Band gap
- BaCu3InS4: 2.02 eV
- copper(II) niobate: 1.9 eV
- Cu3YTe3: 0.72 eV
- Cu3HoS3: 1.65 eV